The bandgap of Li3PO4 is about 8.0 eV.

Li3Bi has a wider bandgap (0.7 eV) than LiNiO2 (0.4 eV).

Another example is Li2Ti6O13, with a bandgap of approximately 3.52 eV.